The band gap is 3.9 eV for SrMg₃SiN₄, 0 eV for CeNi₂Si₂, 0.26 eV for ruthenium monosilicide, 1.4 eV for osmium disilicide (OsSi₂), 2.0 eV for silicon diphosphide (SiP₂), 0 eV for pentatitanium trisilicide, 1.2 eV for IrSi₃As₃, 1.55 eV for cadmium silicon diarsenide (CdSiAs₂), 1.71 eV for silicon phosphide (SiP) and 2.4 eV for silicon(IV) selenide.